It takes approximately 0.6 eV to lift an electron across the gap of CoGeTe.

Ag2SnTe3 (Eg = 0.08 eV) is a narrow-gap material.

Consider K6CdTe4, which has a gap of 2.51 eV.

For Ag8GeTe6, Eg = 0.43 eV.